V3Pb
Band-gap energy: 0 eV

V4O7
Band-gap energy: 0.15 eV

V5Ge3
Band-gap energy: 0 eV

KVO3
Band-gap energy: 3.1 eV

V3Sn
Band-gap energy: 0 eV

Ti0.993V0.007O2
Band-gap energy: 3.18 eV

LiMgP0.83V0.17O4
Band-gap energy: 3.9 eV

PbTa2V2O11
Band-gap energy: 2.24 eV

V2AsC
Band-gap energy: 0 eV

VO2
Band-gap energy: 0.65 eV